Experimental results

Yb2Si2O7 (C2/m, ceramic, beta (type C), 300 K) | experimental | Young's modulus 195 GPa
GaN (F-43m, film) | experimental | Young's modulus 293 GPa
HfB2 (P6/mmm, polycrystal, 97.2% dense) | experimental | Young's modulus 581 GPa
Rh (Fm-3m) | experimental | Young's modulus 373 GPa
Sm2O3 (C2/m, polycrystal) | experimental | Young's modulus 145 GPa
Sc2Si2O7 (C2/m, ceramic, beta (type C), 300 K) | experimental | Young's modulus 229 GPa
SiO2 (P41212) | experimental | Young's modulus 65.2 GPa
Si0.82Ge0.18 (Fd-3m, film) | experimental | Young's modulus 146 GPa
Y2O3 (Ia-3) | experimental | Young's modulus 173 GPa
KTi2BiO6 (P4mm) | experimental | Young's modulus 120 GPa
W2C (P-31m, polycrystal) | experimental | Young's modulus 444 GPa
MgAgSb (I-4c2, polycrystal) | experimental | Young's modulus 55 GPa
Gd (P63/mmc) | experimental | Young's modulus 54.8 GPa